Table 8. Band gap of some solids
Material	$E_g$ (eV)
gadolinium orthochromite (GdCrO3)	3.21
Cr3Ru	0
CrBe12	0
Cs2Hg3S4	2.81
cesium auride	2.5
cesium sodium bismuth chloride	3.42
CsGaSnS4	3.02
caesium antimony bromide	2.36
Cs2SnCl4.86Br1.14	4.03
Cs2ZnGe3Te8	1.07